Values from experiment

TaNO (P21/c, powder): Approximate temperature at which metastable gamma-TaON (C2/m) converts to the stable P21/c beta-TaON on heating in nitrogen; a kinetic conversion temperature, not an equilibrium transition | measured | value 900 degC
AlPt (P213): Temperature above which the CsCl-type (beta) phase of PtAl is stable. It exists only Pt-rich (51 to 56 at.% Pt), and on cooling through this temperature decomposes eutectoidally into P213 (FeSi-type) PtAl and Pt5Al3, so this is not a polymorphic transition of stoichiometric PtAl | measured | value 1260 degC
BeO (P42/mnm): Temperature at which the high-temperature phase of BeO (beta, later solved as P42/mnm) appears from wurtzite BeO on heating (uncertainty 50 degC) | measured | value 2080 degC
TiPd (Pm-3m): Austenite start temperature As of equiatomic TiPd: on heating, orthorhombic B19 (Pmma) martensite begins to revert to the cubic CsCl-type (B2) phase | measured | value 520 degC
AlPt3 (P4/mbm, polycrystal): Temperature of the martensitic transition between low-temperature tetragonal Pt3Al and high-temperature cubic L12 (Pm-3m) Pt3Al, in a slightly Al-rich alloy with 74.6 at.% Pt; the cubic phase is the stable one above it, and the temperature rises steeply with Pt content | measured | value 132 degC
VCo3 (Pm-3m, polycrystal): Critical temperature of chemical ordering (L12 superlattice below it, disordered above it) of VCo3 with 22% of the Co replaced by Fe, (Co0.78Fe0.22)3V; the temperature itself, not a shift from undoped VCo3 | measured | value 910 degC
TiPd (Pmma, polycrystal): Austenite finish temperature (orthorhombic B19 to cubic B2, on heating) of TiPd with 10% of the Ti replaced by Zr (5 at% Zr), lowered from 550 degC in undoped TiPd | measured | value 509 degC
LaNbO4 (C2/c, polycrystal, 99% dense): Temperature of the transition from monoclinic fergusonite to tetragonal scheelite in LaNbO4 with 5% of Nb replaced by As (undoped: 495 degC) | measured | value 433 degC
HgS (F-43m, powder): Temperature of the reversible structural transition between zinc-blende metacinnabar (stable above) and cinnabar (P3121, stable below) in pure HgS at about one atmosphere; uncertainty 2 degC | measured | value 344 degC
VO2 (P42/mnm, film): Insulator-to-metal transition temperature (V-V paired monoclinic to rutile) on heating, in a film with on average 3% of V replaced by Ta (40.6 degC on cooling); lowered from 62-66 degC on heating in comparable undoped films | measured | value 52.7 degC
TiH2 (I4/mmm): Temperature of the tetragonal (bct, I4/mmm) to cubic (fcc) transition of TiH2 under a pressure of 8.7 GPa; pressure raises it from around room temperature at ambient pressure | measured | value 200 degC
AlFe3 (Fm-3m, polycrystal): D03-to-B2 chemical order-disorder temperature of Fe3Al with 5 at% Cu (of all atoms) replacing Fe (Fe70Cu5Al25), taken as the annealing temperature at which critical fluctuations of D03 order were seen. The alloy was fully D03-ordered at 559 degC | measured | value 562 degC
AgSbS2 (C2/c, powder): Cation-ordering transition temperature (Ag/Sb-ordered monoclinic alpha to disordered cubic beta), DTA onset on heating, of Cd-free AgSbS2, the reference for the Cd-substituted samples (+/-5 degC) | measured | value 367 degC
BaTiO3 (R3m, polycrystal): Approximate ferroelectric Curie temperature (tetragonal to cubic, not the rhombohedral transition) with 1% of Ti replaced by Ru, from the permittivity peak at 1 kHz; lowered from the 120 degC quoted for undoped BaTiO3 | measured | value 110 degC
CsCl (Pm-3m): Temperature of the transformation from the CsCl type (Pm-3m) to the rock-salt type (Fm-3m) in CsCl with 14% RbCl, lowered from an onset of 471 °C on heating in pure CsCl | measured | value 260 degC
AlFe3 (Fm-3m, polycrystal): D03 to B2 order-order transition temperature on heating of Al-rich Fe3Al (28 at.% Al) with 4 at.% Cr (Fe-28Al-4Cr); the temperature itself, not a shift | measured | value 540 degC
Fe3C (Pnma, powder): Ferromagnetic Curie temperature of cementite with 20% of its C replaced by B (nominal Fe3C0.8B0.2), up from 210 degC without boron | measured | value 255 degC
BaTiO3 (R3m, polycrystal): Ferroelectric Curie temperature (tetragonal to cubic, not the rhombohedral transition) with 1.5% of Ti replaced by Ru, by high-temperature X-ray diffraction; lowered from the 120 degC quoted for undoped BaTiO3 | measured | value 110 degC
BaNbO3 (Pm-3m, polycrystal): Upper bound on the temperature at which 1:2 Zn/Nb order on the B site gives way to disorder on heating, when Zn replaces one third of the Nb, Ba(Zn1/3Nb2/3)O3 (the transition occurs below this temperature) | measured | value 1380 degC
Cu3Sn (Pmmn): Temperature at which orthorhombic ε-Cu3Sn (a long-period superstructure of the Pmmn Cu3Ti type) transforms on heating to cubic Fm-3m (D03) γ-Cu3Sn at ambient pressure; the cubic phase is the stable one above it | measured | value 676 degC
NbRu (P4/mmm): Temperature of the martensitic transition of NbRu between the cubic CsCl-type phase (stable above) and the tetragonal phase (stable below), with almost no hysteresis | measured | value 900 degC
LaNbO4 (I41/a, polycrystal, 93% dense): Ferroelastic transition temperature (tetragonal scheelite above, monoclinic fergusonite below) of LaNbO4 with 10% of Nb replaced by Ta and 2% of La by Sr; Ta raises it from about 500 degC in pure LaNbO4 | measured | value 561 degC
Sr2TaInO6 (C2/m): Temperature at which Sr2InTaO6 changes on heating from the room-temperature monoclinic P21/n (P21/c, No. 14) phase to the monoclinic I2/m (C2/m, No. 12) phase, by loss of the in-phase octahedral tilt; P21/n is the stable phase below it | measured | value 605 degC
Zr (Im-3m): Temperature at which hcp (alpha) zirconium transforms to bcc (beta) on heating, without applied pressure; bcc is the stable phase above it and hcp below (uncertainty 2 degC) | measured | value 870 degC